The energy gap is 1.63 eV for SrTiN2 and 3.12 eV for Sr0.97La0.03TiO3.